Some typical values of the energy gap are 1.88 eV for lead selenohypodiphosphate (Pb₂P₂Se₆), 2.7 eV for Cd₃PCl₃, 1.23 eV for TlBiP₂Se₆, 0 eV for V₃PN, 1.6 eV for nickel phosphorus trisulfide, 1.3 eV for LiCdP, 2.04 eV for lithium zinc phosphide, 0.43 eV for cobalt triphosphide (CoP₃), 4.24 eV for ScV0.1P0.9O4 and 1.74 eV for Cd₂P₃I.